La2Co2Se2O3 has a band gap of about 1.4 eV.

Co2CrAl is a metal (E_g = 0 eV).

CoSn3 has a band gap of 0 eV. It is a metal.

The conduction band of cobalt diphosphide lies about 0.34 eV above its valence band.

LuCo2 is a metal (E_g = 0 eV).

The band gap of cobalt triphosphide (CoP3) is around 0.43 eV.

Cobalt diantimonide (CoSb2) has a band gap of 0.17 eV.

Cobalt metal is a metal (E_g = 0 eV).

YbGa5Co is a metallic conductor, and has no band gap.

For PtCo, the band gap is zero.